Some typical values of the bandgap are 0 eV for VC and 3.65 eV for Lu0.5Nd0.5VO4.